Experimental results

composition, source, hole mobility [cm²/(V s)]
"SnBi4Te7 (P-3m1, polycrystal, 97% dense, 1.1e+20 carriers per cm³, Hall, 295 K)", experimental, 14
"Ru1.98Mn0.02Si3 (Pbcn, 1e+18 carriers per cm³, Hall, 295 K)", experimental, 20
"CoSb3 (Im-3, 4e+17 carriers per cm³, Hall, 295 K)", experimental, 3440
"MgCuP (Pnma, polycrystal, 2.4e+20 carriers per cm³, Hall, 298 K)", experimental, 29
"CuInTe2 (I-42d, 5.8e+18 carriers per cm³, 300 K)", experimental, 90
"SnO (P4/nmm, polycrystal, Hall, 295 K)", experimental, 30
"C10H8 (P21/c, along c, 300 K)", experimental, 0.79
"Yb(ZnSb)2 (P-3m1, polycrystal, 1.5e+20 carriers per cm³, Hall, 300 K)", experimental, 130
"SiC (P63mc, 4-layer polytype, 300 K)", experimental, 120
"Yb(MgBi)2 (P-3m1, polycrystal, 7.2e+18 carriers per cm³, Hall, 295 K)", experimental, 119
"FeSe1.8S0.2 (Pnnm, 98.9% dense, 1.8e+19 carriers per cm³, Hall, 300 K)", experimental, 4.9
"ZnSnP2 (I-42d, 295 K)", experimental, 55
"SnBi2Sb2Te7 (P-3m1, 97% dense, 2.6e+20 carriers per cm³, Hall, 295 K)", experimental, 29
"GaSb0.966Bi0.034 (F-43m, 1e+17 carriers per cm³, Hall, 295 K)", experimental, 311